| Material | $E_g$ (eV) |
|---|---|
| NaAg2 | 0 |
| Na2Nb4O11 | 3.6 |
| Na3Cu4S4 | 0 |
| Hg2Na | 0 |